Measured properties

[lab-measured] ZnH8S2N2O8 (P212121, 293 K): unit cell = a = 6.859 Å, b = 8.975 Å, c = 13.721 Å, 10.06 Å³ per atom
[lab-measured] Pr2Re3B6 (C2/c): unit cell = 12.39 Å³ per atom
[lab-measured] C6H22Cl4N2Sn (P-1, 297 K): unit cell = a = 6.616 Å, b = 7.37 Å, c = 8.456 Å
[lab-measured] CeAuCd (P-62m, powder): unit cell = a = 7.832 Å
[lab-measured] Ta2Tl4Se11 (P-1): unit cell = 28.08 Å³ per atom
[lab-measured] NdTa3O9 (P21/m): unit cell = 12.79 Å³ per atom
[lab-measured] C17H22B10 (P-1, 293 K): unit cell = a = 6.971 Å, b = 11.76 Å, c = 12.98 Å
[lab-measured] SmTiGe (P4/nmm): unit cell = a = 4.075 Å, c = 7.749 Å, 21.45 Å³ per atom
[lab-measured] Cr4Cu3P6O24 (P-1): unit cell = 10.67 Å³ per atom
[lab-measured] Ge0.87Sn0.13 (P63/mmc): unit cell = a = 4.037 Å, c = 6.693 Å
[lab-measured] Ag3Sn (P63/mmc): unit cell = c = 4.784 Å
[lab-measured] PbO (Pbcm): unit cell = a = 5.876 Å, b = 5.476 Å, c = 4.743 Å, 19.08 Å³ per atom
[lab-measured] Li0.75CoO2 (R-3m): unit cell = a = 2.812 Å, c = 14.226 Å
[lab-measured] C3H5ON9 (P-1, 173 K): unit cell = 10.02 Å³ per atom
[lab-measured] BiClO (P4/nmm): unit cell = a = 3.887 Å, c = 7.354 Å
[lab-measured] HfMo2 (Fd-3m): unit cell = a = 7.55 Å, 17.93 Å³ per atom
[lab-measured] C10H6Br2Cl2CuF2N2 (P21/c, 170 K): unit cell = a = 5.71 Å, b = 11.981 Å, c = 10.478 Å
[lab-measured] KLaS2 (R-3m): unit cell = c = 21.929 Å
[lab-measured] MnO (Fm-3m): unit cell = a = 4.445 Å, 10.98 Å³ per atom
[lab-measured] Ag2H5C6SBrO5 (P21/c, 295 K): unit cell = 12.79 Å³ per atom
[lab-measured] FeS2 (Pa-3, 295 K): unit cell = a = 5.418 Å, 13.25 Å³ per atom
[lab-measured] C9H6N2O2S (P-1, 293 K): unit cell = 11.22 Å³ per atom
[lab-measured] C6H7O4Br (P21/c, 170 K): unit cell = 11.14 Å³ per atom
[lab-measured] Sc0.98Bi0.02VO4 (I41/amd): unit cell = a = 6.779 Å, c = 6.134 Å
[lab-measured] CeCu0.66In1.34 (P63/mmc): unit cell = a = 4.799 Å, c = 7.681 Å
[lab-measured] Al (Fm-3m): unit cell = a = 4.05 Å, 16.60 Å³ per atom
[lab-measured] Ir0.9Ta0.1 (Fm-3m): unit cell = a = 3.857 Å
[lab-measured] Na2LiAlF6 (P21/c): unit cell = 10.65 Å³ per atom
[lab-measured] MnPS3 (C2/m, powder): unit cell = b = 10.59 Å, c = 6.805 Å
[lab-measured] DyGa1.24Si0.76 (I41/amd, 120 K): unit cell = c = 14.231 Å
[lab-measured] LaNi9Si4 (I4/mcm, tetragonal ordered variant of NaZn13 type): unit cell = a = 7.858 Å, c = 11.462 Å
[lab-measured] GdI3 (R-3, powder): unit cell = c = 20.83 Å